LiAsSe2 has a wider band gap (1.06 eV) than Pb7Bi4Se13 (0.29 eV).